Barium selenide (BaSe)'s forbidden gap is around 3.7 eV. With a forbidden gap of about 3.22 eV, barium metatitanate is a wide-gap material. BaRh₂P₂ is a metal ($E_g$ = 0 eV). Consider Ba₄In₈Sb₁₆, which has a forbidden gap of about 0.1 eV.